TlMo6S8 is a metallic conductor, and has no gap.

Another example is barium molybdate(VI) (BaMoO4), with a gap of around 4.43 eV.

What is the gap of Mo6Te8? It has none, as it is a metal.

Mo4Ru2Se8 possesses a gap of 1.3 eV.